Energy gap
- silver aluminum sulfide (AgAlS2): 3.13 eV
- Zn3(PS4)2: 3.3 eV
- K3Ta2S11: 2.21 eV
- cadmium thiogallate (CdGa2S4): 3.44 eV